CoTiO3 has a band gap of around 2.25 eV. LuCo3B2 has a band gap of 0 eV. It is a metal. CoNb4Si is metallic, so its band gap is 0 eV. CoIn8Y2 is a metallic conductor, and has no band gap. CoSb3 has a 0.23 eV band gap. The band gap of Co3Th7 is 0 eV, as it is metallic.